Some typical values of the forbidden gap are 2.11 eV for EuAgSeF and 0 eV for EuPdIn.